Strontium pyroniobate (Sr₂Nb₂O₇) is known to have a bandgap of 3.9 eV. With a bandgap of 0.63 eV, SrAlSiH is a semiconductor. What is the bandgap of SrPd₂Bi₂? It has none, as it is a metal. BaSn₅ is a metal, with no bandgap. With a bandgap of around 3.5 eV, neodymium tin oxide is a wide-gap material. The accepted value for the bandgap of copper manganese tin selenide (Cu₂MnSnSe₄) is 0.88 eV.